| Compound | $E_g$ (eV) |
|---|---|
| BaBrF | 8.3 |
| SnI2(O3F)2 | 4.08 |
| BaCuSF | 3.2 |
| BaCuSeF | 3.0 |